Values from experiment

## AgGaO2 (Pna21, powder)
Measured results
unit cell: a = 5.56 Å, b = 7.15 Å, c = 5.47 Å

## Rb2UF6 (Cmcm)
Measured results
unit cell: a = 6.96 Å, b = 12.04 Å, c = 7.61 Å, 17.7 Å³ per atom

## DyBrO (P4/nmm, powder)
Measured results
unit cell: a = 3.85 Å

## BaNaCaCe2C4O12F (P63/mmc)
Measured results
unit cell: a = 5.09 Å, c = 23.1 Å, 11.8 Å³ per atom

## Cu2MnSnS4 (I-42m, 293 K)
Measured results
unit cell: a = 5.55 Å, c = 10.84 Å

## Na2CoNiO4 (R-3m)
Measured results
unit cell: a = 2.92 Å, c = 15.64 Å

## TbTl (Pm-3m)
Measured results
unit cell: a = 3.76 Å, 26.6 Å³ per atom

## BaCdAsF (P4/nmm, powder)
Measured results
unit cell: a = 4.4 Å

## H20PbC24 (P-421c, 293 K)
Measured results
unit cell: a = 12.11 Å, c = 6.54 Å, 10.7 Å³ per atom

## KCrP2S7 (C2)
Measured results
unit cell: 23.2 Å³ per atom

## Ca3SnH2 (Cmcm, 296 K)
Measured results
unit cell: a = 8.87 Å, b = 11.37 Å, c = 5.22 Å, 21.9 Å³ per atom

## Ba3NaIr2O9 (P63/mmc)
Measured results
unit cell: a = 5.87 Å, c = 14.6 Å, 14.5 Å³ per atom

## Ce3Al12Ru4 (P63/mmc)
Measured results
unit cell: a = 8.87 Å, c = 9.57 Å, 17.1 Å³ per atom

## ZrCo (Pm-3m)
Measured results
unit cell: a = 3.2 Å

## TlCdSb (Pnma)
Measured results
unit cell: a = 8.18 Å, b = 4.88 Å, c = 8.51 Å, 28.3 Å³ per atom

## RbMnP (P4/nmm, powder, 292 K)
Measured results
unit cell: c = 7.99 Å

## Mn1.08Zn2.92 (P4/mmm, 100 K)
Measured results
unit cell: a = 3.9 Å, c = 3.71 Å

## Ca0.9947Pr0.0053F2.0053 (Fm-3m)
Measured results
unit cell: a = 5.47 Å

## Ba8Cu4.8Ge41.2 (Pm-3n, type-I clathrate)
Measured results
unit cell: a = 10.69 Å

## EuPd1.908Au0.092Si2 (I4/mmm, 295 K)
Measured results
unit cell: a = 4.25 Å, c = 9.87 Å

## EuCuSF (P4/nmm)
Measured results
unit cell: a = 3.95 Å, c = 8.64 Å, 16.8 Å³ per atom

## CsSnBr3 (Pm-3m, film)
Measured results
unit cell: a = 5.8 Å

## Fe5B2P (I4/mcm)
Measured results
unit cell: a = 5.48 Å, c = 10.33 Å, 9.7 Å³ per atom

## C6H7O3F (P21, 150 K)
Measured results
unit cell: 8.9 Å³ per atom